Table 6. Band gap of some solids
Material	E_g (eV)
CsGaSe3	2.17
CsTi0.5W1.5O6	3.5
CsNiCl3	3.51
Cs2HgSe2	2.9